Band-gap energy
- LaMnPO: 1.0 eV
- trimanganese silicide (Mn3Si): 0 eV
- Co2MnSi: 0 eV
- YNMO (Y2NiMnO6): 1.68 eV
- PrMnO3: 1.0 eV
- Cu2MnAl: 0 eV